The energy gap of K₃Cu₃Th₂S₇ is about 2.49 eV. ThSeO has a 1.65 eV energy gap. AuTh₂ is a metal ($E_g$ = 0 eV). For Th₂C₃, the energy gap is zero. The energy gap of Th is 0 eV, as it is metallic. ThGa₂ is a metal, with no energy gap. Pt₃Th₇ has no energy gap: it is a metal. C₂CoTh is a metallic conductor, and has no energy gap. For ThS, the energy gap is zero. What is the energy gap of Ir₅Th? It has none, as it is a metal.